Cr3Os is a metal (E_g = 0 eV).

It takes around 1.4 eV to lift an electron across the gap of OsSi2.

OsZrP has no gap: it is a metal.

How wide is the gap in Ca2Os2O7? It's about 0.24 eV.

Os3Th7 is metallic, so its gap is 0 eV.

What is the gap of Os2Lu? It has none, as it is a metal.